composition & method & value [K] \\
\hline
Te2Mo (P21/m): Temperature of the first-order stacking transition from monoclinic 1T' (stable above) to orthorhombic Td (stable below) on cooling, in MoTe2 with 90% of the Mo replaced by W (249 K without W) & experiment & 562 \\
YFe4(CuO4)3 (Im-3): Ferrimagnetic ordering temperature of YCu3Fe4O12: it orders ferrimagnetically on cooling below this temperature, together with charge disproportionation of the iron (8 Fe3.75+ to 3 Fe5+ + 5 Fe3+) and a metal-to-semiconductor-like transition & experiment & 250 \\
Cr2CdS4 (Fd-3m, powder): Ferrimagnetic ordering (Curie) temperature, from dc magnetisation, of spinel CdCr2S4 with 90% of the Cd replaced by Fe (Cd0.1Fe0.9Cr2S4) & experiment & 172 \\
TaSe2 (R3m): Charge-density-wave ordering temperature of 2H TaSe2, from the drop in resistivity on cooling: about 120 K, against about 114 K for 3R (R3m) TaSe2 in the same study, so slightly higher in 2H & experiment & 120 \\
LaCrSb3 (Pbcm): Ferromagnetic Curie temperature of single-crystal LaCrSb3 with V on 22% of the Cr sites (133 K without V) & experiment & 54 \\
CH4N2S (P21/c, powder): Temperature at which ordered monoclinic (P21/c) ammonium thiocyanate turns on heating into the orthorhombic (Pbcm) phase with orientationally disordered ammonium ions, under a hydrostatic pressure of 100 MPa (364 K at 0.1 MPa) & experiment & 334 \\
Ca2CoTeO6 (P21/c, powder): Néel temperature of Ca2CoTeO6, below which the Co2+ spins order as a canted antiferromagnet with propagation vector k = 0 & experiment & 10 \\
Ba(FeAs)2 (I4/mmm): Approximate antiferromagnetic ordering (Néel) temperature of as-grown BaFe2As2 with 2.3% of the Fe replaced by Co, lowered from 132 K in the as-grown undoped crystal & experiment & 90 \\
Te2Mo (P21/m): Temperature of the first-order stacking transition from monoclinic 1T' (stable above) to orthorhombic Td (stable below) on cooling, in MoTe2 with 10% of the Mo replaced by W (249 K without W) & experiment & 279 \\
Fe3Ge (P63/mmc, polycrystal): Spin-reorientation temperature (easy-plane ferromagnet below, moments along c above) of hexagonal Fe3.3Ge with 3.3% of the Fe replaced by Cr, down from 383 K without Cr & experiment & 339 \\
CuGeO3 (Pmma): Spin-Peierls (spin-singlet dimerisation) transition temperature of CuGeO3 with 1.5% of the Cu (not Ge) replaced by Zn; 14.04 K undoped & experiment & 12.06 \\
Mn3N2 (I4/mmm): Néel temperature of Mn3N2, below which it is antiferromagnetic & experiment & 927 \\
VBO3 (R-3c): Curie temperature of VBO3, below which the V spins order parallel as a collinear ferromagnet (approximate value) & experiment & 32 \\
Co2B (I4/mcm): Curie temperature of Co2B, below which the Co moments order ferromagnetically & experiment & 433 \\
MnPt3 (Pm-3m, film, 73.4 nm): Ferromagnetic Curie temperature of a 73 nm epitaxial MnPt3 film on MgO(001), biaxially compressed in the (001) plane, not (111), with tetragonal distortion (c-a)/a = +0.64% (c out of plane). A 21 nm film with c < a orders at 309 K; chemical order also rises with thickness, so the difference is not due to strain alone & experiment & 344 \\
CrCl3 (P3212, film, 2 layers): Néel temperature (approximate) of a two-layer CrCl3 sheet: in-plane ferromagnetic layers coupled antiferromagnetically & experiment & 17 \\